Table 1. Band gap of some solids
Material	$E_g$ (eV)
Ti2InN	0
AgGa0.5In0.5Se2	1.4